La3WO6Cl3
Band gap: 3.84 eV

LaSbSe2O
Band gap: 1.0 eV

Sr0.93La0.07TiO3
Band gap: 3.15 eV

LaRh3B
Band gap: 0 eV

lanthanum dititanate (La2Ti2O7)
Band gap: 3.8 eV

LaOCuS
Band gap: 3.1 eV